HfS1.66Se0.34
Forbidden gap: 1.73 eV

HfSiS
Forbidden gap: 0 eV

HfO2
Forbidden gap: 5.8 eV

HfGe
Forbidden gap: 0 eV